BaBr2(H2O)2 (C2/c, at 589 nm, middle principal value) by measurement -> refractive index 1.732
Pb2CO3Cl2 (P4/mbm, at 589 nm, in the basal plane) by measurement -> refractive index 2.116
HgS (P3221, for light of 10 μm polarised in the basal plane, at room temperature) by measurement -> refractive index 2.602
KH2PO4 (I-42d, at 546 nm, along c, 293 K) by measurement -> refractive index 1.4698
CdP2 (P43212, at 632.8 nm, along c, 293 K) by measurement -> refractive index 3.281
Na2SO4 (Fddd, powder, at 589 nm, greatest principal value) by measurement -> refractive index 1.481
K2Ca2S3O12 (P212121, powder, at 589 nm, greatest principal value) by measurement -> refractive index 1.527
AgGaS2 (I-42d, at 10500 nm, along c) by measurement -> refractive index 2.2948
Ba2TiSi2O8 (P4bm, at 589 nm, along c) by measurement -> refractive index 1.765
TiO2 (P42/mnm, at 2000 nm, along c) by measurement -> refractive index 2.6698
FeH4(ClO)2 (C2/m, at 589 nm, greatest principal value) by measurement -> refractive index 1.702
TiO2 (P42/mnm, at 600 nm, in the basal plane) by measurement -> refractive index 2.6034
Ba2Si3O8 (P21/c, powder, at 589 nm, greatest principal value) by measurement -> refractive index 1.645
NH4MnF3 (Pm-3m, powder, at 589 nm) by measurement -> refractive index 1.49
NH4CoCl3 (P63/mmc, at 589 nm, in the basal plane) by measurement -> refractive index 1.68
LiLu0.995Ho0.005F4 (I41/a, at 543 nm, along c) by measurement -> refractive index 1.488
SrS (Fm-3m, at 589 nm) by measurement -> refractive index 2.107
CaMg(CO3)2 (R-3, at 486 nm, along c) by measurement -> refractive index 1.5055
Ca0.979Zn0.917Mg0.067Fe0.034Mn0.003C2O6 (R-3, at 589 nm, along c) by measurement -> refractive index 1.55
MgAl2O4 (Fd-3m, powder, at 589 nm) by measurement -> refractive index 1.712
TlGaS2 (C2/c, in the basal plane, 300 K) by measurement -> refractive index 2.51
C2H6 (P21/c, film, at 670 nm, 60 K) by measurement -> refractive index 1.496
KHSO4 (Pbca, at 589 nm, middle principal value) by measurement -> refractive index 1.46
Hg2Br2 (I4/mmm, at 632.8 nm, along c) by measurement -> refractive index 2.98
Ta0.96Nb1.04B2O8 (I41/amd) by measurement -> refractive index 2.3
TeO2 (P43212, at 632.8 nm, along c) by measurement -> refractive index 2.4119
KTa0.63Nb0.37O3 (Pm-3m, at 633 nm) by measurement -> refractive index 2.2717
NaCl (Fm-3m, at 1768 nm, 293 K) by measurement -> refractive index 1.5274
K2CO3 (P21/c, at 589 nm, greatest principal value) by measurement -> refractive index 1.541
FeH2SO5 (C2/c, at 589 nm, greatest principal value) by measurement -> refractive index 1.663
Mg2.9Fe0.1P2O8 (P21/c, at 589 nm, least principal value) by measurement -> refractive index 1.54
ZnO (P63mc, at 600 nm, in the basal plane) by measurement -> refractive index 1.9985